| Compound | E_g (eV) |
|---|---|
| NbS₃ (P21/m) | 0.38 |
| Cu3NbS3.4Se0.6 | 2.44 |
| YNbO₄ | 4.4 |
| MnNb₃S₆ | 0 |
| NbNi₂Sn | 0 |
| SrNbO₂N | 1.8 |